AgRhO₂ has a wider band gap (1.7 eV) than silver indium ditelluride (AgInTe₂) (0.96 eV). The valence and conduction bands of Ag₂In₂GeSe₆ are separated by 1.55 eV. Ag₆Ge₁₀P₁₂ is known to have a band gap of approximately 0.76 eV. Cs₂AgTlBr₆ (E_g = 0.95 eV) is a semiconductor. Take the band gap of Rb₂AgPS₄ to be 2.6 eV. How wide is the band gap in magnesium silver antimonide (MgAgSb)? It's 0.16 eV. Ag1.5Cu1.5PS4 is a semiconductor whose band gap is 2.37 eV. With a band gap of around 2.27 eV, silver aluminum ditelluride is a semiconductor. Consider Ag₅P(S₂Cl)₂, which has a band gap of about 2.71 eV.